La5Cu6O4S7 has a band gap of around 2.0 eV. The valence and conduction bands of NiNb2O6 are separated by about 2.2 eV.